NiS
Band gap: 0.15 eV

CeAl₃Ni₂
Band gap: 0 eV

LaNi₂
Band gap: 0 eV

NiF₂
Band gap: 9.0 eV

La₂NiO₄
Band gap: 4.0 eV

ZrNi₂Al
Band gap: 0 eV

FeNiSb₆
Band gap: 0.16 eV

NiAg₂O₂
Band gap: 0 eV

ScNiSb
Band gap: 0.38 eV

TmNiSb
Band gap: 0.26 eV